- CoFeMnNi (Fm-3m): unit cell (measured) a = 3.599 Å